[measured] Cs (Im-3m, 298.15 K): heat capacity = 32.2 J/(mol K)
[measured] C7H6N2 (P21, 298.15 K): heat capacity = 128.8 J/(mol K)
[measured] Cu0.75Au0.25 (Pm-3m, 298.15 K): heat capacity = 24.5 J/(mol K)
[measured] BP (F-43m, 300 K): heat capacity = 31.34 J/(mol K)
[measured] KYb(WO4)2 (C2/c, 300 K): heat capacity = 233 J/(mol K)
[measured] CuFeS2 (I-42d, 298.15 K): heat capacity = 95.8 J/(mol K)
[measured] SiO2 (C2/c, powder, 298.15 K): heat capacity = 44.91 J/(mol K)
[measured] CaO (Fm-3m, 298.15 K): heat capacity = 42 J/(mol K)
[measured] MnO2.16H0.32 (I4/m, 298.15 K): heat capacity = 62.33 J/(mol K)
[measured] SrCl2 (Fm-3m, 298.15 K): heat capacity = 75.6 J/(mol K)
[measured] Li0.5Ag0.5GaSe2 (I-42d, 295 K): heat capacity = 96.92 J/(mol K)
[measured] MgTiO3 (R-3, 298.15 K): heat capacity = 93.05 J/(mol K)
[measured] CuAsO5.5H4 (P-1, powder, triclinic pushcharovskite, 298.15 K): heat capacity = 174 J/(mol K)
[measured] UB2 (P6/mmm, 298.15 K): heat capacity = 55.35 J/(mol K)
[measured] Cr2O3 (R-3c, 298.15 K): heat capacity = 118.7 J/(mol K)
[measured] Na2Ti3O7 (P21/m, 300 K): heat capacity = 230 J/(mol K)
[measured] Y2O3 (Ia-3, 298.15 K): heat capacity = 102 J/(mol K)
[measured] EuAl2Ge2 (P-3m1, 300 K): heat capacity = 124 J/(mol K)
[measured] C8H6S2 (P21/c, 295.15 K): heat capacity = 198.6 J/(mol K)
[measured] ThN (Fm-3m, 298.15 K): heat capacity = 45.18 J/(mol K)
[measured] Ca2MgSi2O7 (P-421m, 298.15 K): heat capacity = 214.1 J/(mol K)
[measured] Sr(NO3)2 (Pa-3, 298.15 K): heat capacity = 149.9 J/(mol K)
[measured] PbSiO3 (P2/c, 298.15 K): heat capacity = 90 J/(mol K)
[measured] CaTiO3 (Pnma, 298.15 K): heat capacity = 97.65 J/(mol K)